YPO4 is an insulator with a band gap of 8.1 eV.

Another example is SrCd2P2, with a band gap of about 1.29 eV.

What is the band gap of La(FeP)2? It has none, as it is a metal.

It takes 0.34 eV to lift an electron across the band gap of CoP2.